The accepted value for the forbidden gap of CsBaAsS4 is 2.91 eV.

For Cs2SnGeBr6, the forbidden gap is 1.9 eV.

CsZnLaTe3 is known to have a forbidden gap of 2.12 eV.

Another example is CsIO3, with a forbidden gap of 4.2 eV.

For CsCuZrS3, the forbidden gap is approximately 1.42 eV.

Cs3(Sb0.43Bi0.57)2Br9 is known to have a forbidden gap of 2.11 eV.